Bandgap
- Cu2MgSn3S8: 1.65 eV
- Cu2SiS3: 2.56 eV
- copper cadmium tin selenide: 0.94 eV
- Cu3NbS3.2Se0.8: 2.43 eV